Li2EuGeS4 is a semiconductor whose energy gap is approximately 2.54 eV. It takes approximately 2.28 eV to lift an electron across the energy gap of Cd2GaAgS4. Na2BaSnS4 exhibits an energy gap of 3.27 eV. RhAsS possesses an energy gap of about 1.2 eV. CuGa3S5 has a wider energy gap (2.4 eV) than K2Cu2ThS4 (2.17 eV).